Bandgap
- LaMnPO: 1.0 eV
- CeORuP: 0 eV
- As0.7P0.3: 0.28 eV
- molybdenum diphosphide: 0 eV